With an energy gap of about 1.55 eV, Ca₃N₂ is a semiconductor.

What is the energy gap of FeC₂(SN)₂? It is approximately 3.2 eV.

Ca6Sb0.94Bi1.06N2 exhibits an energy gap of around 1.1 eV.

With an energy gap of approximately 3.7 eV, Zn₂PN₃ is a wide-gap material.

Y₂Ta₂O₅N₂ is a semiconductor with an energy gap of 2.2 eV.

What is the energy gap of RbTaN₂? It is 2.5 eV.